Values from experiment

When RbPaF6 (Cmme) is measured, the unit cell is a = 8.048 Å, b = 12.025 Å, c = 5.861 Å.
When CrP3H9C3O3 (P21/m) is measured, the unit cell is 13.11 Å³ per atom.
Researchers measured ZnH7C4N3O7 (P21/c, 293 K) and found that its unit cell is 9.66 Å³ per atom.
Researchers measured AgIn2Te3Br (Fm-3m) and found that its unit cell is a = 6.038 Å.
When ErTiSi (P4/nmm, powder) is measured, the unit cell is a = 4.003 Å.
When LiAg2Ge (Fm-3m) is measured, the unit cell is a = 6.326 Å, 15.82 Å³ per atom.
When PaIr3 (Pm-3m) is measured, the unit cell is a = 4.047 Å, 16.57 Å³ per atom.
When In4Se3 (Pnnm, orthorhombic layered) is measured, the unit cell is a = 15.297 Å, b = 12.308 Å, c = 4.081 Å.
Researchers measured C18H12AuS12 (P-1, powder) and found that its unit cell is a = 6.413 Å, b = 7.551 Å, c = 12.154 Å.
Researchers measured Li0.1Zn0.9Ge1.1Ga0.9N3 (P63mc) and found that its unit cell is a = 3.19 Å, c = 5.178 Å.
Researchers measured Ce0.8Sn0.2O2 (Fm-3m) and found that its unit cell is a = 5.381 Å.
Researchers measured C7H6N4S3 (P21, 100 K) and found that its unit cell is 11.49 Å³ per atom.
When Ba (Im-3m, 5 K) is measured, the unit cell is a = 5 Å, 62.50 Å³ per atom.
Researchers measured Y2GeO5 (C2/c, powder, 300 K) and found that its unit cell is c = 10.471 Å.
Researchers measured C9H9NO2 (P-1, 150 K) and found that its unit cell is 9.22 Å³ per atom.
Researchers measured Hf0.88Y0.12O1.94 (Pca21, doped, polar orthorhombic (o-FE, Pbc2_1 setting), Pbc2_1 setting, 300 K) and found that its unit cell is a = 5.154 Å, b = 5.102 Å, c = 5.104 Å.
When K2Sr3Mn2P6O21 (P21, 293 K) is measured, the unit cell is 14.26 Å³ per atom.
When C8H9NO2S (P-1, 200 K) is measured, the unit cell is 9.81 Å³ per atom.
Researchers measured Zn2AsHO5 (P-1) and found that its unit cell is c = 6.723 Å.
When LiAg (I41/amd, powder) is measured, the unit cell is a = 3.961 Å, c = 8.283 Å.
When Mg1.5Cu1.5V2O8 (P21/c) is measured, the unit cell is a = 6.373 Å, b = 8.163 Å, c = 6.179 Å.
Researchers measured Ti0.6V0.4 (Im-3m) and found that its unit cell is a = 3.19 Å.
Researchers measured Ba2CrUO6 (Fm-3m) and found that its unit cell is a = 8.297 Å.
Researchers measured GaH12C3N (R3m, 150 K) and found that its unit cell is a = 9.297 Å, c = 6.665 Å, 9.78 Å³ per atom.
When KAl(SO4)2 (P-3, powder, 298 K) is measured, the unit cell is a = 4.721 Å, c = 7.984 Å.
Researchers measured RbPaF6 (Cmme) and found that its unit cell is a = 8.048 Å, b = 12.025 Å, c = 5.861 Å, 17.73 Å³ per atom.
When Eu2GaB13H10C4O29 (C2/c, 293 K) is measured, the unit cell is 11.69 Å³ per atom.
Researchers measured La3Pd4Si4 (Immm) and found that its unit cell is a = 4.225 Å, c = 24.551 Å.
Researchers measured LaSi (Cmcm) and found that its unit cell is a = 4.562 Å, b = 13.48 Å, c = 6.626 Å.
When C16H8O3 (P21/c) is measured, the unit cell is 10.56 Å³ per atom.
Researchers measured C7H8CuN4S2 (P-1, 100 K) and found that its unit cell is a = 7.668 Å, b = 8.251 Å, c = 8.861 Å.
When Ba3NaRu2O9 (P63/mmc, 293 K) is measured, the unit cell is a = 5.873 Å, c = 14.468 Å, 14.40 Å³ per atom.